Forbidden gap
- Cd0.2945Hg0.7055Te: 0.22 eV
- Hg3S2Cl2: 2.56 eV